Al0.9In1.1Se3 possesses a band gap of 2.3 eV. Zn4In2S7's band gap is approximately 2.79 eV.